The band gap is 0.2 eV for PbBi4Te7, 4.4 eV for lead(II) carbonate (PbCO3), 2.12 eV for PbHg3Ti4O12, 0.3 eV for PbSe0.5Te0.5, 0 eV for Pb4Pt and 2.3 eV for lead chromate.